AgBi is a metal, with no bandgap.

Eg(Ba2As1.25Bi0.75Se5) = 1.37 eV.

BiSbYO₄Cl is characterized by a bandgap of approximately 2.35 eV.

BiPO₄ (P21/c) is a wide-gap material with a bandgap of about 3.85 eV.

The bandgap is 3.49 eV in BiGaTeO₆, against 3.0 eV in Bi₂Ti₂O₇.